MgZn₃Te₄ exhibits a gap of about 2.4 eV. Sc₆OsTe₂ has a gap of 0 eV. It is a metal.